The bandgap of UCu₅ is 0 eV, as it is metallic. Cu0.75Ag0.2InTe2 is characterized by a bandgap of 0.93 eV. The conduction band of CuSe₂Cl lies around 1.45 eV above its valence band. The bandgap is 2.4 eV in copper(II) tantalate (CuTa₂O₆), against 1.87 eV in CuGaS0.5Se1.5. It takes 2.99 eV to lift an electron across the bandgap of copper(I) bromide.